How wide is the band gap in (NH4)2PtI6? It's about 1.36 eV. The band gap in Ca5Sb2(NH)2 amounts to about 1.88 eV. Ba1.764H2.529I is characterized by a band gap of 3.1 eV. Cu6Ge6O24H12 possesses a band gap of 3.76 eV. AlH3 is known to have a band gap of 3.72 eV. C22H22N2O2S2 ($E_g$ = 2.73 eV) is a semiconductor. Take the band gap of In(OH)3 to be approximately 5.15 eV. $E_g$(C20H6F12N2S2) = 2.91 eV. The band gap of LaH3 is 1.87 eV. Ca5Bi2(NH)2 exhibits a band gap of around 0.94 eV.